Q: What unit cell has been measured for BaGe0.03Ti0.97O3 (P4mm, tetragonal perovskite, 300 K)?
A: a = 3.995 Å, c = 4.035 Å.

Task: give the experimental result for Na2Fe3P3O12 (P21/c, 293 K).
Answer: unit cell 11.57 Å³ per atom

Q: What unit cell has been measured for NaLiZnS2 (P-3m1, 153 K)?
A: a = 3.971 Å.

Task: give the experimental result for Cs3(Cu4Se3)2 (C2/m).
Answer: unit cell a = 19.076 Å, b = 4.078 Å, c = 10.449 Å

Task: give the experimental result for Ce0.9Zr0.1O2 (Fm-3m).
Answer: unit cell a = 5.399 Å

Task: give the experimental result for La2Co2Se2O3 (I4/mmm).
Answer: unit cell a = 4.07 Å, c = 18.419 Å, 16.95 Å³ per atom

Q: What unit cell has been measured for CsFeO2 (Pbca, powder, 306 K)?
A: a = 5.917 Å, b = 11.886 Å, c = 16.779 Å.

Q: What unit cell has been measured for Tm2O3 (Ia-3)?
A: a = 10.491 Å, 14.43 Å³ per atom.

Q: What unit cell has been measured for Mo0.81Ta0.19 (Im-3m)?
A: a = 3.179 Å.

Task: give the experimental result for K2TiSi3O9 (P63/m).
Answer: unit cell a = 6.777 Å, c = 9.928 Å, 13.16 Å³ per atom

Q: What unit cell has been measured for YZn3 (Pnma)?
A: a = 6.69 Å, b = 4.405 Å, c = 10.111 Å, 18.62 Å³ per atom.

Task: give the experimental result for C7H5N (Pc, 135 K).
Answer: unit cell a = 3.829 Å, b = 6.033 Å, c = 12.139 Å

Task: give the experimental result for Tb4Co2Mg3 (P2/m).
Answer: unit cell a = 7.504 Å, b = 3.729 Å, c = 8.195 Å

Task: give the experimental result for IrI3 (C2/m, 298 K).
Answer: unit cell a = 6.802 Å, b = 11.791 Å

Q: What unit cell has been measured for La4CdPt (F-43m, powder)?
A: a = 14.421 Å.

Q: What unit cell has been measured for Pb2CO4 (P212121)?
A: a = 5.146 Å, b = 9.014 Å, c = 9.315 Å, 15.43 Å³ per atom.